| Compound | Band gap (eV) |
|---|---|
| SnI2(O3F)2 | 4.08 |
| Sr2SnS3F2 | 3.06 |
| BaMgF4 | 9.5 |
| AgF | 2.8 |
| BiOF | 3.6 |
| SrFe2P2 | 0 |